Experiments find that Sn (I41/amd, for Sn) has a quadrupole splitting of 0.23 mm/s. Experiments find that FePO4 (Pnma, for Fe) has a quadrupole splitting of 1.5 mm/s. Experiment gives NaFeO2 (R-3m, at 295 K, by Mössbauer spectroscopy, on a powder, for Fe) a quadrupole splitting of 0.46 mm/s.